Trinickel tellurate is a semiconductor. Its band gap is approximately 2.6 eV.

Lu0.5Ho0.5VO4 ($E_g$ = 3.68 eV) is a wide-gap material.

$E_g$(BaZr0.8Sn0.2O3) = 4.5 eV.

Sr₂ZnSn₂OS₆ is a wide-gap material with a band gap of 3.52 eV.

How wide is the band gap in yttrium vanadate (YVO₄)? It's around 3.7 eV.

Consider (Al0.17Ga0.83)2O3, which has a band gap of around 4.98 eV.

$E_g$(K₂Fe₄O₇) = 1.44 eV.

The band gap of Pb₂V₃Se₅O₁₈ is around 3.14 eV.

The band gap in MgBi₂O₆ amounts to 1.8 eV.

Consider iron(III) titanate (Fe₂TiO₅), which has a band gap of about 2.2 eV.